CuIn5Te8 has a wider band gap (0.94 eV) than thallium indium telluride (0.86 eV).

Zn2Te3O8 is characterized by a band gap of approximately 3.75 eV.

PbIn6Te10 is known to have a band gap of 1.08 eV.